Table 4. Bandgap of some solids
Material	$E_g$ (eV)
CsPbBr1.2Cl1.8	2.65
KPb2Br5	4.12
KPbBiSe3	0.58
Pb5Sb4S11	1.32
Pb2WO5 (C2/m)	3.9
PbGeS3	2.57